Table 2. Band gap of some solids
Material	Eg (eV)
SrPt2Bi2	0
Sr2Ti0.6Mn0.4O4	1.8
Sr5Ta4O15	4.75
Sr3Sc2Ag2Se2O5	2.4
Sr3BiN	0.89
Sr	0
SrBi2Ta2O9	4.0
SrNbO2N	1.8
Sr2PbO4	1.75
Na2SrSiS4	3.87